{"formula": "ZrGeTe4 (Cmc21, roughly, an indirect gap, at room temperature, from a Tauc plot, on bulk flakes)", "source": "lab-measured", "optical gap [eV]": 0.5}
{"formula": "Na3C3N3O3 (R-3c, powder, UV/Vis absorption edge)", "source": "lab-measured", "optical gap [eV]": 5.06}
{"formula": "GdH3 (P-3c1, at an unstated temperature, by optical transmission, on a film)", "source": "lab-measured", "optical gap [eV]": 2.55}
{"formula": "Sr2IrO4 (I41/acd, for light polarised in the basal plane, a linearly extrapolated onset of absorption, at 10 K, by reflectance spectroscopy, on a single crystal)", "source": "lab-measured", "optical gap [eV]": 0.41}
{"formula": "Cu1.8Se (Fm-3m, film, optical absorption)", "source": "lab-measured", "optical gap [eV]": 2.2}
{"formula": "V1.94Yb0.06O5 (Pmmn, doped, orthorhombic (JCPDS 41-1426), UV-vis absorption)", "source": "lab-measured", "optical gap [eV]": 2.17}
{"formula": "BaZnBO3F (P-6, UV cut-off (absorption edge) in transmittance)", "source": "lab-measured", "optical gap [eV]": 5.56}
{"formula": "Al2.1Ga0.9Si0.00097N3 (P63mc, film, UV-visible absorption edge, 295 K)", "source": "lab-measured", "optical gap [eV]": 5.1}
{"formula": "CdO (Fm-3m, film, optical absorption)", "source": "lab-measured", "optical gap [eV]": 2.1}
{"formula": "Mo0.5W0.5Se2 (P-6m2, film, 1 layer, micro-photoluminescence, 300 K)", "source": "lab-measured", "optical gap [eV]": 1.57}
{"formula": "Sn3Se5S (P-3m1, piezoreflectance, 300 K)", "source": "lab-measured", "optical gap [eV]": 1.41}
{"formula": "RbLaTa2O7 (P4/mmm, roughly, at an unstated temperature, from a Tauc plot, on a powder)", "source": "lab-measured", "optical gap [eV]": 3.88}
{"formula": "CsSc(SeO3)2 (Pnma, UV-vis diffuse reflectance, 298 K)", "source": "lab-measured", "optical gap [eV]": 5.2}
{"formula": "Cu0.42Bi2Se3 (R-3m, doped, reflectance and ellipsometry, 295 K)", "source": "lab-measured", "optical gap [eV]": 0.64}
{"formula": "SnC2(SN)2 (P-1, powder, diffuse reflectance)", "source": "lab-measured", "optical gap [eV]": 3.37}
{"formula": "Ba5Nb4O15 (P-3m1, at an unstated temperature, from the onset of diffuse reflectance, on a powder)", "source": "lab-measured", "optical gap [eV]": 3.91}
{"formula": "NaNbO3 (Pbcm, at an unstated temperature, by electron energy-loss spectroscopy, on a polycrystal)", "source": "lab-measured", "optical gap [eV]": 3.5}
{"formula": "Sr2Cu(ClO)2 (I4/mmm, charge-transfer exciton peak, in the basal plane)", "source": "lab-measured", "optical gap [eV]": 1.96}
{"formula": "CrI3 (R-3, film, 1 layer, differential reflectance)", "source": "lab-measured", "optical gap [eV]": 1.5}
{"formula": "CsNiCl3 (P63/mmc, powder, diffuse reflectance)", "source": "lab-measured", "optical gap [eV]": 3.51}
{"formula": "Bi1.988Ca0.012Se3 (R-3m, onset of interband absorption in infrared transmittance, 295 K)", "source": "lab-measured", "optical gap [eV]": 0.12}
{"formula": "LaBr3 (P63/m, synchrotron luminescence excitation spectra, 10 K)", "source": "lab-measured", "optical gap [eV]": 5.4}
{"formula": "FeAgO2 (R-3m, 3-layer polytype, powder, diffuse reflectance)", "source": "lab-measured", "optical gap [eV]": 1.82}
{"formula": "Sn0.95Co0.05O2 (P42/mnm, nanostructure, diffuse reflectance, 295 K)", "source": "lab-measured", "optical gap [eV]": 3.23}
{"formula": "LiGaO2 (Pna21, lowest exciton for E parallel to c, along c)", "source": "lab-measured", "optical gap [eV]": 5.93}
{"formula": "Cd0.97Lu0.03O (Fm-3m, film, UV-VIS absorption)", "source": "lab-measured", "optical gap [eV]": 2.34}
{"formula": "WSeS (P3m1, film, 1 layer, reflectance contrast and photoluminescence, 4 K)", "source": "lab-measured", "optical gap [eV]": 1.89}
{"formula": "Pr3IrO7 (Cmcm, roughly, at room temperature, from the optical conductivity, on a single crystal)", "source": "lab-measured", "optical gap [eV]": 0.5}
{"formula": "Ag3PS4 (Pmn21, at room temperature, by diffuse reflectance)", "source": "lab-measured", "optical gap [eV]": 2.43}
{"formula": "WSSe (P3m1, film, 1 layer, photoluminescence band centre)", "source": "lab-measured", "optical gap [eV]": 1.84}
{"formula": "Ba(AuS)2 (I41/amd, at an unstated temperature)", "source": "lab-measured", "optical gap [eV]": 2.49}
{"formula": "Mo0.26W0.74S1.44Se0.56 (P-6m2, 1 layer, room-temperature photoluminescence peak)", "source": "lab-measured", "optical gap [eV]": 1.8}